Consider CsCl, which has an energy gap of approximately 8.3 eV.

The valence and conduction bands of Bi₂YO₄Cl are separated by 2.5 eV.

The conduction band of CuTe₂Cl lies 1.2 eV above its valence band.

Cs3Sb0.96Bi1.04Cl9 is characterized by an energy gap of 2.83 eV.